| Material | Energy gap (eV) |
|---|---|
| V3Ge | 0 |
| Ge0.8Si0.2 | 0.86 |
| tantalum digermanide | 0 |
| K4GeP4S12 | 3.0 |
| Si0.096Ge0.882Sn0.022 | 0.74 |
| cobalt monogermanide | 0 |